Consider KSmGeSe₄, which has a band gap of around 2.2 eV.

For TlDyP₂Se₆, $E_g$ = 2.03 eV.

The band gap of GeS0.63Se0.37 (1.42 eV) is narrower than that of Sc₂Se₃ (2.13 eV).